Laboratory data

| compound | unit cell, lab-measured |
|---|---|
| NaIO4 (I41/a) | a = 5.32 Å, c = 11.93 Å, 14.1 Å³ per atom |
| TlCuPS3 (P21/c) | a = 7.19 Å, b = 9.04 Å, c = 10.83 Å |
| Ba2InBiSe5 (Cmc21, 293 K) | a = 4.33 Å, b = 19.12 Å, c = 13.18 Å, 30.3 Å³ per atom |
| La1.2Sr0.6Ba0.2InO4.1 (Pbca, K2NiF4-type layered perovskite, orthorhombic, 298 K) | b = 5.9 Å, c = 5.84 Å |
| Ca3SiO5 (Cm) | 13.4 Å³ per atom |
| Tb2Ru2O7 (Fd-3m) | a = 10.21 Å |
| AsH18N3O7 (P21/c) | 8.5 Å³ per atom |
| CeAlSi0.3Ge0.7 (I41md) | a = 4.27 Å, c = 14.66 Å |